Experiments find that NaI (Fm-3m, 298.15 K) has a Grüneisen parameter of 1.9.
Experiment gives AgSbTe2 (Fm-3m, 300 K) a Grüneisen parameter of 2.